Reported measurements

In the laboratory, Ca4Be2Al2Si9H2O28 (Cmcm) shows a unit cell of a = 23.19 Å, b = 5.005 Å, c = 19.39 Å, 11.97 Å³ per atom.
According to lab measurements, La2NiO4 (Pban) has a unit cell of a = 5.535 Å, b = 12.547 Å, c = 5.468 Å, 13.56 Å³ per atom.
According to lab measurements, LiV6O13 (C2/m, 293 K) has a unit cell of 11.22 Å³ per atom.
According to lab measurements, KCeSiS4 (P21, powder) has a unit cell of a = 6.52 Å, b = 6.598 Å, c = 8.692 Å.
According to lab measurements, NdAlO3 (R-3c, powder) has a unit cell of a = 5.322 Å, c = 12.929 Å.
According to lab measurements, NdMg5Ni (Cmcm, 293 K) has a unit cell of a = 4.48 Å, b = 9.983 Å, c = 13.785 Å, 22.02 Å³ per atom.
According to lab measurements, CeAs (Fm-3m) has a unit cell of a = 6.078 Å.
In the laboratory, Sr2SmNbO6 (P21/c, powder) shows a unit cell of a = 5.847 Å, b = 5.932 Å.